Y₄Si₃S₁₂'s bandgap is 2.5 eV. For YGe, the bandgap is zero. Y₂FeC₄ has a bandgap of 0 eV. It is a metal. Y₄Ti(SeO)₄ (Eg = 0.32 eV) is a narrow-gap material. Y₃Os₈B₆ has no bandgap: it is a metal. YPd₃ is a metal, with no bandgap. It takes around 2.54 eV to lift an electron across the bandgap of CsHgYSe₃. What is the bandgap of CoGeY? It has none, as it is a metal. For yttria, Eg = 5.6 eV. Yttrium palladium bismuthide (YPdBi) possesses a bandgap of about 0.1 eV.